Laboratory data

As measured, Ge2SeS (Pnma, optical absorption) is found to have a band gap of 1.28 eV.

As measured, C22H14 (P-1, film, 10 nm, transport gap from low-energy inverse photoemission onset and published UPS onset) is found to have a band gap of 2.3 eV.

As measured, Zn0.88Mn0.12Te (F-43m, photomodulated reflectance, 300 K) is found to have a band gap of 2.32 eV.

As measured, WSe2 (P63/mmc, surface, layered bulk crystal, scanning tunnelling spectroscopy) is found to have a band gap of 1.32 eV.

Mg0.21Ni0.79O (Fm-3m, film, spectral photoconductivity) was studied experimentally, and its band gap equals 3.83 eV.

Mg0.67Ni0.33O (Fm-3m, film, spectral photoconductivity) was studied experimentally, and its band gap equals 4.5 eV.

As measured, Ti0.975Sn0.025O2 (I41/amd, nanostructure, UV-vis absorption) is found to have a band gap of 3.29 eV.

As measured, TiO2 (P42/mnm, nanostructure, rutile, UV-vis absorbance) is found to have a band gap of 3.12 eV.

As measured, BaZrS3 (Pnma, film, distorted orthorhombic perovskite, temperature-dependent photoluminescence, 0 K) is found to have a band gap of 1.95 eV.

Ga2O3 (C2/m, film, monoclinic beta, UV-Vis absorption, 300 K) was studied experimentally, and its band gap equals 4.86 eV.

CuInSe2 (I-42d, absorption edge from reflectance and transmittance) was studied experimentally, and its band gap equals 1.01 eV.

WO3 (P21/c, nanostructure, monoclinic, UV-Vis diffuse reflectance) was studied experimentally, and its band gap equals 2.6 eV.

As measured, Zn2Al0.01Ge0.99O4 (R-3, diffuse reflectance) is found to have a band gap of 4.36 eV.

BiSI (Pnma, band-edge photoluminescence peak at room temperature) was studied experimentally, and its band gap equals 1.63 eV.

In0.8Ga1.2HgSe4 (I-4, experimental column of Table 2) was studied experimentally, and its band gap equals 1.89 eV.

B (R-3m, EELS) was studied experimentally, and its band gap equals 2.15 eV.